AgHgAsS3
Band gap: 1.9 eV

Cs2InAgBr6
Band gap: 2.36 eV

Ag2O
Band gap: 1.2 eV

AgGaS2
Band gap: 2.7 eV

Ag5P(S2Cl)2
Band gap: 2.71 eV

CdAg
Band gap: 0 eV